Some typical values of the band gap are 0 eV for tungsten diboride (WB2), 3.2 eV for barium nickel tungstate, 3.8 eV for RbWTaO6, 9.3 eV for xenon, 0 eV for YGa2, 0 eV for yttrium disilicide, 0 eV for yttrium monoselenide, 0 eV for B12Y, 0 eV for YZn and 6.16 eV for Cs2NaY0.997Ce0.003Br6.